Cd4P2Cl3 is a semiconductor with a forbidden gap of 2.21 eV. Take the forbidden gap of Ca3Cu2O4Cl2 to be 1.4 eV.